CeCoSi (P4/nmm, powder, tetragonal CeFeSi type) by measurement -> unit cell a = 4.05 Å, c = 6.98 Å
CdHgC4Se4N4 (I-4, 291 K) by measurement -> unit cell a = 11.65 Å, c = 4.51 Å, 21.9 Å³ per atom
Cd2B2O5 (P-1) by measurement -> unit cell a = 3.45 Å, b = 6.36 Å, c = 9.95 Å
LiZn0.5Ga0.5 (Fd-3m) by measurement -> unit cell a = 6.2 Å
Cs2Pb(MoO4)2 (C2/m, powder, alpha, monoclinic palmierite-related superstructure, 298 K) by measurement -> unit cell a = 21.39 Å, b = 12.28 Å, c = 16.79 Å
YNi (Pnma) by measurement -> unit cell a = 7.12 Å
CsOsF6 (R-3, powder) by measurement -> unit cell a = 7.85 Å
MnPS3 (C2/m) by measurement -> unit cell a = 6.08 Å
BaTm2ZnO5 (Pnma) by measurement -> unit cell a = 12.26 Å, b = 5.68 Å, c = 7.01 Å, 13.6 Å³ per atom
Na2Ni2TeO6 (P63/mcm, powder, hexagonal honeycomb layered oxide) by measurement -> unit cell a = 5.2 Å, c = 11.15 Å
Mg3Sn (Pm-3m, nanostructure) by measurement -> unit cell a = 4.53 Å
Ba3CaTa2O9 (P-3m1, powder) by measurement -> unit cell a = 5.9 Å, c = 7.27 Å
Cr9Mo (Im-3m) by measurement -> unit cell a = 2.92 Å
CsFe2As2 (I4/mmm) by measurement -> unit cell a = 3.89 Å
Sc0.18Al0.82N (P63mc, 28 nm) by measurement -> unit cell c = 4.99 Å
NbFeF6 (P-1) by measurement -> unit cell 14.4 Å³ per atom
SrFeO2.979 (Pm-3m) by measurement -> unit cell a = 3.85 Å
CsPb2Br5 (I4/mcm, body-centered tetragonal, 300 K) by measurement -> unit cell a = 8.48 Å, c = 15.25 Å
Ni5Te4Cl2O12 (C2/c) by measurement -> unit cell 14.9 Å³ per atom
C4H4AlBr3N2 (C2/c, 123 K) by measurement -> unit cell a = 11.23 Å, b = 6.7 Å, c = 11.84 Å
EuRhGe3 (I4mm, powder, tetragonal BaNiSn3-type) by measurement -> unit cell a = 4.41 Å, c = 10.07 Å
Hf2Ni2Sn (P42/mnm) by measurement -> unit cell a = 7.03 Å, c = 6.76 Å
Pr2Hf2O7 (Fd-3m, powder, cubic pyrochlore, 300 K) by measurement -> unit cell a = 10.68 Å
Cu2Zn0.8Mg0.2SnS4 (I-4, film) by measurement -> unit cell a = 5.42 Å, c = 10.87 Å